La₂Au₃Sn₆
Band gap: 0 eV

SnO₂
Band gap: 3.6 eV

Cs2SnCl2.97Br3.03
Band gap: 3.59 eV

Sn₃O₄
Band gap: 2.9 eV